LaZnAsO is known to have a bandgap of 1.5 eV. ZnGaTe2 is characterized by a bandgap of 1.2 eV. Another example is ZnSe, with a bandgap of 2.7 eV. ZnCr2Se4 is a semiconductor. Its bandgap is approximately 1.28 eV. With a bandgap of approximately 3.75 eV, Ba2La2Zn(WO6)2 is a wide-gap material. BaSrZnWO6 is a wide-gap material with a bandgap of 3.5 eV. For Na2ZnGe2Se6, the bandgap is about 2.36 eV. The valence and conduction bands of ZnS0.7O0.3 are separated by around 3.1 eV. The bandgap in Zn3Pb3TeV2O14 amounts to approximately 3.68 eV. The bandgap in Cd0.37Zn0.63Se amounts to 2.23 eV.